Bandgap
- triiron silicide: 0 eV
- Li2In2SiS6: 3.61 eV
- cerium disilicide (CeSi2): 0 eV
- silicon dioxide (SiO2): 9.0 eV
- silicon arsenide: 1.45 eV
- Fe2SiSe4: 0.66 eV